| Crystal | $E_g$ (eV) |
|---|---|
| BaTiO₃ | 3.22 |
| MgTi(NiSb)₂ | 0.22 |